| Material | Band gap (eV) |
|---|---|
| TmNiSb | 0.26 |
| BiNiO3 | 1.1 |
| NiS2 | 0.27 |
| U3Ni3Sb4 | 0.27 |